Band gap
- CaMg2N2: 3.2 eV
- Sr3BiN: 0.89 eV
- C22H22N2O2S2: 2.73 eV
- C10H4N4S4: 2.61 eV